Ca₂PbO₄ is a semiconductor whose bandgap is around 2.94 eV. Tb₄Ti(SeO)₄ is known to have a bandgap of approximately 0.33 eV. CsLi0.2W1.8O6 is a wide-gap material with a bandgap of approximately 3.5 eV. With a bandgap of approximately 2.6 eV, V₂PbO₆ is a semiconductor. Rb₂HC₃N₃O₃ is known to have a bandgap of around 4.96 eV. K₃Ta₃Si₂O₁₃ is a wide-gap material with a bandgap of approximately 4.1 eV. For SbNbO₄, E_g = 3.1 eV. The conduction band of Dy₄O₄Se₃ lies about 1.32 eV above its valence band. The bandgap of MgBi₂O₆ is about 1.8 eV. The accepted value for the bandgap of CsH₃(SeO₃)₂ is approximately 4.77 eV.